Laboratory data

Researchers measured Zr9Pt11 (I4/m) and found that its unit cell is a = 10.297 Å, c = 6.888 Å, 18.26 Å³ per atom.

When BaRh2P2 (I4/mmm, ceramic, ThCr2Si2-type tetragonal, 300 K) is measured, the unit cell is a = 3.939 Å, c = 12.576 Å.

Researchers measured LaCuZnAs2 (P-3m1) and found that its unit cell is a = 4.209 Å, c = 6.912 Å.

When KNO2 (P21/c, powder) is measured, the unit cell is a = 4.401 Å, b = 9.597 Å, c = 6.982 Å.

Researchers measured C2O4N4S3 (C2/c, 293 K) and found that its unit cell is 15.61 Å³ per atom.

When Zn4B6O13 (I-43m, 300 K) is measured, the unit cell is a = 7.476 Å, 9.08 Å³ per atom.

When Ba2SrIn2O6 (I4/mmm) is measured, the unit cell is a = 4.168 Å, c = 21.29 Å.

When Ca0.7Eu0.3ZrO3 (Pnma, 300 K) is measured, the unit cell is a = 5.776 Å, b = 8.079 Å, c = 5.659 Å.

Researchers measured Rb2Th3MgMo8O32 (C2/c, 293 K) and found that its unit cell is 17.37 Å³ per atom.

Researchers measured C28H34N2O2 (P21/c, 173 K) and found that its unit cell is a = 14.855 Å, b = 4.937 Å, c = 16.101 Å.

When BaO2 (I4/mmm) is measured, the unit cell is a = 3.811 Å, c = 6.822 Å, 16.52 Å³ per atom.

Researchers measured Ca5(PO4)3OH (P63/m, powder, hexagonal apatite) and found that its unit cell is a = 9.44 Å, c = 6.86 Å.

Researchers measured BaInGeH (P3m1, powder) and found that its unit cell is a = 4.535 Å, c = 5.279 Å.

When BiCoO3 (P4mm, powder, tetragonal perovskite, 5 K) is measured, the unit cell is a = 3.72 Å, c = 4.72 Å.

When PbBr2 (Pnma) is measured, the unit cell is a = 8.02 Å, b = 4.71 Å, c = 9.48 Å, 29.84 Å³ per atom.

Researchers measured N2H16PbC6P2O6 (C2/c, 100 K) and found that its unit cell is 9.24 Å³ per atom.

Researchers measured HfP2 (Pnma, orthorhombic PbCl2-type, Pnma setting, 300 K) and found that its unit cell is a = 6.48 Å, b = 3.51 Å, c = 8.69 Å.

Researchers measured Ni0.78Cu0.2Al1.018 (Pm-3m) and found that its unit cell is a = 2.898 Å.

When La2Hf2O7 (Fd-3m, powder, cubic pyrochlore, 300 K) is measured, the unit cell is a = 10.773 Å.

When LiSb3O8 (P21/c, powder) is measured, the unit cell is b = 4.706 Å.

Researchers measured SiO2 (P42/mnm, 297 K) and found that its unit cell is a = 4.177 Å, c = 2.665 Å.

When YPd3S4 (Pm-3n, powder, cubic NaPt3O4 type) is measured, the unit cell is a = 6.635 Å.

Researchers measured ZrSi2 (Cmcm) and found that its unit cell is a = 3.72 Å, b = 14.76 Å, c = 3.67 Å, 16.79 Å³ per atom.

Researchers measured C7H11N3O (P-1, 296 K) and found that its unit cell is 8.93 Å³ per atom.